Table 2. Band gap of some solids
Material	$E_g$ (eV)
La₂CoIrO₆	0.26
GeIrLa	0
Ir₂La	0
LaN₅Si₃	4.5